Pb2As2S5 is characterized by a band gap of around 1.64 eV.

The conduction band of lanthanum sulfofluoride lies around 2.8 eV above its valence band.

It takes 3.08 eV to lift an electron across the band gap of PbGa4S7.

The band gap of Ba2AlSbS5 is 2.57 eV.

With a band gap of around 1.35 eV, Li2NiSn3S8 is a semiconductor.

The conduction band of copper tantalum sulfide lies about 2.75 eV above its valence band.

For Ag2SrGeS4, the band gap is 1.73 eV.

The accepted value for the band gap of sodium antimony disulfide is 1.73 eV.

HfS1.36Se0.64 possesses a band gap of 1.66 eV.

Another example is Y4Si3S12, with a band gap of 2.5 eV.